Reported measurements

Researchers measured Ca9Cd4.06Bi9 (Pbam, 120 K) and found that its unit cell is a = 12.708 Å, b = 22.499 Å.
When CuFe0.9653Mn0.0347O2 (R-3m, 3-layer polytype) is measured, the unit cell is a = 3.033 Å, c = 17.158 Å.
Researchers measured GdScO3 (P-3m1) and found that its unit cell is c = 5.8 Å.
Researchers measured C7H5Br2O2Re (P21/m, 296 K) and found that its unit cell is 14.30 Å³ per atom.
When AgAu4 (Fm-3m) is measured, the unit cell is a = 4.082 Å.
Researchers measured Eu2O2Se (P-3m1, 100 K) and found that its unit cell is c = 6.876 Å.
Researchers measured Co0.1Ni0.9Zr2 (I4/mcm, 303 K) and found that its unit cell is a = 6.491 Å, c = 5.261 Å.
Researchers measured LaMg2 (Fd-3m) and found that its unit cell is a = 8.787 Å, 28.27 Å³ per atom.